Table 9. Bandgap of some solids
Material	E_g (eV)
KBiS₂ (alloy)	1.23
dipotassium hexaiodoplatinate (K₂PtI₆)	1.36